For neodymium indate, the band gap is 4.13 eV. Neodymium ditelluride (NdTe2) possesses a band gap of 0.48 eV. With a band gap of around 4.28 eV, Nd2SO2 is a wide-gap material. Neodymium(II) oxide (NdO) is a metal (E_g = 0 eV).